Band gap
- Cu3Au: 0 eV
- KPAuSe3: 1.93 eV